Ba₃LaNb₃O₁₂ has a gap of around 4.07 eV.

LaTl₃ is metallic, so its gap is 0 eV.

The valence and conduction bands of lanthanum(III) bromide are separated by 5.3 eV.

LaZn is a metal (Eg = 0 eV).

LaNi is a metal, with no gap.

The accepted value for the gap of AgLa₃GeS₇ is 2.5 eV.